Table 2. Band gap of some solids
Material	$E_g$ (eV)
Zn2GeO4	4.68
LiGe2N3	4.16
Pr2Rh3Ge5	0
GeTe	0.7
Ba3Ir4Ge16	0
Hf2Ge	0
Li0.2Zn0.8Ge1.2Ga0.8N3	3.16
RbGeBr3	2.74
Cu2ZnGeS4 (orthorhombic)	2.1
ErAgGe	0